The band-gap energy is 0 eV for UAs and 0 eV for SbAs.